LiBa₂InS₄ is a wide-gap material. Its bandgap is about 3.05 eV.

What is the bandgap of EuAuIn? It has none, as it is a metal.

What is the bandgap of CsInSnS₄? It is 2.92 eV.

NaInS₂'s bandgap is around 2.3 eV.

For U₂Pt₂In, the bandgap is zero.

Sr₂TaInO₆ ($E_g$ = 3.84 eV) is a wide-gap material.